LiGa2Ir is a metal (E_g = 0 eV).

For GeIrZr, the bandgap is zero.

IrOs3 is a metal (E_g = 0 eV).

Ti3Ir has a bandgap of 0 eV. It is a metal.